| Material | Gap (eV) |
|---|---|
| RuAs2 | 0.8 |
| CoAs | 0 |